| compound | unit cell, lab-measured |
|---|---|
| CeMnAsO (P4/nmm, powder, 300 K) | c = 8.97 Å |
| MgGa2O4 (Fd-3m) | a = 8.28 Å |